For IrP2, Eg = 1.1 eV.

The bandgap in Pb3P2S8 amounts to approximately 2.4 eV.

As0.41P0.59 is a narrow-gap material. Its bandgap is 0.19 eV.

SmFe4P12 is a metallic conductor, and has no bandgap.

CoPS is a narrow-gap material whose bandgap is 0.4 eV.

With a bandgap of around 2.19 eV, Cs2MnP2Se6 is a semiconductor.

As0.19P0.81 has a bandgap of around 0.2 eV.

SnP2S6 has a 2.3 eV bandgap.

As0.7P0.3 (Eg = 0.28 eV) is a narrow-gap material.

In3As2P is a semiconductor with a bandgap of 0.7 eV.